Cu2CdGeS2.4Se1.6 has a 1.75 eV band gap. EuErCuS3 possesses a band gap of about 1.93 eV.